For Li2PdO3, the band gap is about 2.29 eV.

YPd3 has a band gap of 0 eV. It is a metal.

UPdSb has a band gap of 0 eV. It is a metal.

For Pd2Sn, the band gap is zero.

What is the band gap of CePd2Ga? It has none, as it is a metal.

LaPd2Ge2 has no band gap: it is a metal.

SrPd3O4 has a band gap of approximately 0.22 eV.

Consider Pb0.93Sn0.07Te, which has a band gap of 0.16 eV.

For PbS, the band gap is approximately 0.41 eV.

The conduction band of Pb3Nb4O13 lies about 2.95 eV above its valence band.